YbMo6Se8 is metallic, so its band gap is 0 eV. What is the band gap of SiMo3? It has none, as it is a metal. With a band gap of 3.1 eV, Bi2Mo2O9 is a wide-gap material. The band gap of Bi2Mo3O12 is 2.88 eV. Ni2Mo3O8 has a band gap of approximately 1.7 eV. Mo0.91W0.09Te2 is known to have a band gap of approximately 0.98 eV.